The band gap is 0 eV for dibarium nitride (Ba2N), 2.2 eV for BaCu3GaS4, 3.5 eV for KBa2Ta3O10, 6.89 eV for Ba1.9Eu0.1MgSi2O7, 2.13 eV for BaV2SeO8, 10.59 eV for barium fluoride, 1.89 eV for BaHf0.365Zr0.635S3, 3.27 eV for Na2BaSnS4, 2.47 eV for Li2BaSiSe4 and 4.43 eV for BaGeOS2.